Measured properties

In the laboratory, TlNbF6 (R-3, powder) shows a unit cell of a = 7.662 Å. In the laboratory, H10C4N2O (P21/c, 150 K) shows a unit cell of 8.20 Å³ per atom. In the laboratory, TaAlCo2 (Fm-3m) shows a unit cell of a = 5.93 Å. In the laboratory, Ti(Bi3O5)4 (I23, polycrystal, 295 K) shows a unit cell of a = 10.172 Å. In the laboratory, Cs0.79Li0.21Ru4O8 (I4/m) shows a unit cell of a = 10.085 Å, c = 3.122 Å. In the laboratory, Pu2Ni17 (P63/mmc) shows a unit cell of a = 8.3 Å, c = 8 Å, 12.56 Å³ per atom. In the laboratory, Lu1.26Sc2.77Al11.97 (Pm-3m) shows a unit cell of a = 4.115 Å. In the laboratory, CoP (Pnma, powder) shows a unit cell of a = 5.08 Å, b = 3.28 Å, c = 5.59 Å. In the laboratory, Ba5Sb4 (Cmce) shows a unit cell of a = 17.749 Å, b = 9.021 Å, c = 9.059 Å. In the laboratory, BaNi12B6 (R-3m) shows a unit cell of a = 9.689 Å. According to lab measurements, YbInAu2 (Fm-3m) has a unit cell of a = 6.86 Å. According to lab measurements, Rb3CrF7 (P4/mbm) has a unit cell of a = 8.084 Å, c = 5.902 Å, 17.53 Å³ per atom. According to lab measurements, Ba3InS4Cl (I4/mcm, 296 K) has a unit cell of a = 8.361 Å, c = 14.381 Å, 27.93 Å³ per atom. In the laboratory, Ba0.85K0.15Fe2As2 (Fmmm, 1.7 K) shows a unit cell of a = 5.589 Å, b = 5.552 Å, c = 13.04 Å. According to lab measurements, AlHg2SbCl4 (Pbcn, 293 K) has a unit cell of a = 11.977 Å, b = 8.783 Å, c = 17.524 Å, 28.80 Å³ per atom. According to lab measurements, Eu (Im-3m, 300 K) has a unit cell of a = 4.577 Å. According to lab measurements, P4Pb3O13 (P-1) has a unit cell of 13.81 Å³ per atom. In the laboratory, C26H12N4S2 (P-1) shows a unit cell of a = 7.193 Å, b = 8.004 Å, c = 9.018 Å. According to lab measurements, V0.4Ti0.6O2 (P42/mnm) has a unit cell of c = 2.946 Å. In the laboratory, GdCuSn (P63mc, polycrystal, 295 K) shows a unit cell of a = 4.533 Å, c = 7.373 Å. According to lab measurements, ErMn2O5 (Pbam) has a unit cell of a = 7.23 Å, b = 8.444 Å, c = 5.652 Å, 10.78 Å³ per atom. In the laboratory, Ta2AgF12 (P-1) shows a unit cell of a = 9.044 Å, b = 5.596 Å, c = 5.198 Å. According to lab measurements, Co1.8MnGa1.2 (Fm-3m) has a unit cell of a = 5.79 Å. In the laboratory, FeNbO4 (P2/c, powder, monoclinic, ordered wolframite type, 300 K) shows a unit cell of a = 4.65 Å, b = 5.616 Å, c = 4.996 Å. In the laboratory, Cs2NaTmCl6 (Fm-3m, powder) shows a unit cell of a = 10.686 Å. According to lab measurements, CaPtIn2 (Cmcm) has a unit cell of a = 4.396 Å, b = 10.438 Å, c = 7.812 Å. In the laboratory, Ag (Fm-3m, fcc) shows a unit cell of a = 4.086 Å. In the laboratory, C7H8S (P21/c, 150 K) shows a unit cell of b = 14.853 Å. In the laboratory, CsBe2BO3F2 (R32, 293 K) shows a unit cell of a = 4.457 Å, c = 21.31 Å, 13.58 Å³ per atom. According to lab measurements, Y0.392Lu0.588Bi0.02VO4 (I41/amd) has a unit cell of a = 7.056 Å, c = 6.252 Å. According to lab measurements, Pt3Si (C2/m) has a unit cell of a = 7.724 Å, b = 7.767 Å, c = 5.39 Å. In the laboratory, H9C4NO (P212121, 150 K) shows a unit cell of a = 5.231 Å, b = 8.229 Å, c = 11.137 Å, 7.99 Å³ per atom.